Ba0.35Sr0.65Si2
Band gap: 1.15 eV

Sr₂InSbO₆
Band gap: 4.2 eV